Ba₃Sc₂Cu₂S₂O₅ is characterized by a band gap of 3.27 eV.

The conduction band of strontium tantalum oxynitride lies about 2.1 eV above its valence band.

GeO₂ (rutile) is a wide-gap material with a band gap of 4.68 eV.

What is the band gap of Pb₃Nb₄O₁₃? It is about 2.95 eV.

The band gap in ytterbium ferrite (YbFeO₃) amounts to 2.1 eV.

The band gap of terbium(IV) oxide is about 2.0 eV.

With a band gap of around 2.9 eV, InSbMoO₆ is a semiconductor.

What is the band gap of arsenic(III) oxide? It is about 4.0 eV.

What is the band gap of CsAl0.33W1.67O6? It is around 3.5 eV.

Consider Si₆O₃H₆, which has a band gap of 2.6 eV.